Experimental results

| composition | unit cell, lab-measured |
|---|---|
| MnMoO4 (C2/m) | 14.23 Å³ per atom |
| Li4WO5 (Fm-3m) | a = 4.167 Å |